BiCuOS0.5Se0.5
Bandgap: 0.89 eV

Zn0.97Cd0.03Se
Bandgap: 2.66 eV